How wide is the band gap in Sr₂Sb₂S₃O₂? It's around 2.44 eV. For Sr₁₈Ge₉O₅S₃₁, $E_g$ = 3.61 eV.